The forbidden gap in rhenium disilicide amounts to about 0.13 eV. The forbidden gap of SiZr₃ is 0 eV, as it is metallic. Pt₂Si₂Y is a metal (E_g = 0 eV). LiLaSiS₄ possesses a forbidden gap of about 3.71 eV. The accepted value for the forbidden gap of silicon monoarsenide (SiAs) is 1.45 eV. Fe₅Si₃ has a forbidden gap of 0 eV. It is a metal.